Table 9. Band gap of some solids
Material	E_g (eV)
LuCoC₂	0
Mo₂Ti₂AlC₃	0
C₁₈H₁₀Cl₂O₂S₂	2.08
cuprous thiocyanate	3.5
niobium germanium carbide (Nb₂GeC)	0
CsPbCO₃F	4.15